Reported measurements

Task: give the experimental result for NiPS3 (C2/m, monoclinic layered honeycomb).
Answer: magnetic order antiferromagnetic

Task: give the experimental result for Th7Ni3 (P63mc, from the magnetic susceptibility).
Answer: magnetic order none

Task: give the experimental result for MnF2 (P42/mnm, rutile).
Answer: magnetic order antiferromagnetic

Q: What magnetic order has been measured for PrSn3 (Pm-3m, of the first kind, down to 1.6 K, by Mössbauer spectroscopy, on a powder)?
A: antiferromagnetic.